Laboratory data

- GeTe (R3m, film, 2.8 nm): highest zone-centre phonon (lab-measured) 140.3 cm⁻¹
- MgGeO3 (R-3, powder): highest zone-centre phonon (lab-measured) 722 cm⁻¹
- Si(Bi3O5)4 (I23, 90 K): highest zone-centre phonon (lab-measured) 822 cm⁻¹
- Cs2KMn(CN)6 (P21/c, powder): highest zone-centre phonon (lab-measured) 2116 cm⁻¹
- K2SiH6 (Fm-3m, powder): highest zone-centre phonon (lab-measured) 1739 cm⁻¹
- CrSiTe3 (R-3, at a low temperature, by Raman spectroscopy, on a single crystal): highest zone-centre phonon (lab-measured) 518 cm⁻¹
- Sb2Te3 (R-3m, rhombohedral layered tetradymite type, 300 K): highest zone-centre phonon (lab-measured) 165.3 cm⁻¹
- HoAsO4 (I41/amd): highest zone-centre phonon (lab-measured) 895 cm⁻¹
- CBrN (Pmmn, polycrystal, 78 K): highest zone-centre phonon (lab-measured) 2190 cm⁻¹
- YAl3(BO3)4 (R32, powder): highest zone-centre phonon (lab-measured) 1353 cm⁻¹
- ZnPS3 (C2/m, monoclinic layered, 10 K): highest zone-centre phonon (lab-measured) 580.4 cm⁻¹
- FeGa3 (P42/mnm, tetragonal, 100 K): highest zone-centre phonon (lab-measured) 331.8 cm⁻¹
- NiWO4 (P2/c, monoclinic wolframite, 300 K): highest zone-centre phonon (lab-measured) 892 cm⁻¹
- ZnSe0.68S0.32 (F-43m, zincblende): highest zone-centre phonon (lab-measured) 303 cm⁻¹
- K2PtBr6 (Fm-3m, powder, cubic): highest zone-centre phonon (lab-measured) 251 cm⁻¹
- Ag2MoO4 (Fd-3m, powder, 295 K): highest zone-centre phonon (lab-measured) 872 cm⁻¹
- Ni3TeO6 (R3, 4 K): highest zone-centre phonon (lab-measured) 693 cm⁻¹
- Co3O4 (Fd-3m, powder, spinel): highest zone-centre phonon (lab-measured) 694 cm⁻¹
- AgGaS2 (I-42d): highest zone-centre phonon (lab-measured) 368.3 cm⁻¹
- KMnO4 (Pnma): highest zone-centre phonon (lab-measured) 918 cm⁻¹
- ZnFe5O8 (Fd-3m): highest zone-centre phonon (lab-measured) 680 cm⁻¹
- BaWO4 (I41/a, powder, scheelite, tetragonal): highest zone-centre phonon (lab-measured) 924 cm⁻¹
- C16H8Br2N2O2 (P21/c, powder): highest zone-centre phonon (lab-measured) 3283 cm⁻¹
- TiO2 (I41/amd, powder, anatase): highest zone-centre phonon (lab-measured) 639 cm⁻¹